[lab-measured] Mn(GaSe2)2 (I-4, 300 K): Mode Grüneisen parameter (-dln ω/dln V) at 300 K of the E Raman mode numbered 1 of the 13 between 60 and 300 cm-1; for a change of volume (hydrostatic, not biaxial strain); positive means the mode stiffens on compression: value = 0.19 dimensionless
[lab-measured] ZrB12 (Fm-3m, 300 K): Isothermal mode Grüneisen parameter, B0 dln(omega)/dP with B0 = 234 GPa, of the main acoustic-phonon (Zr vibration) peak near 140 cm-1, from the disorder-activated one-phonon Raman spectrum, under pressure up to 4 GPa (not biaxial strain) at 300 K; positive means the phonon stiffens on compression; uncertainty 0.1: value = 1.2 dimensionless